UNiGa is a metal, with no forbidden gap. With a forbidden gap of approximately 1.92 eV, Ga0.90In0.10Se is a semiconductor. For Zn0.51Ga0.49N0.49O0.51, the forbidden gap is 2.65 eV. Consider Li0.5Zn0.5Ge1.5Ga0.5N3, which has a forbidden gap of 3.27 eV. Gallium trifluoride has a 9.8 eV forbidden gap. Another example is copper thiogallate, with a forbidden gap of 2.43 eV. The forbidden gap in Ga0.999Eu0.001N amounts to about 3.39 eV. Consider GaP0.2As0.8, which has a forbidden gap of 1.65 eV. The forbidden gap of AgAl0.2Ga0.8O2 (2.31 eV) is narrower than that of CuAl0.5Ga0.5O2 (2.84 eV).